The band gap is 4.2 eV in sodium stannate (Na₂SnO₃), against 0.5 eV in CuCrSnSe₄.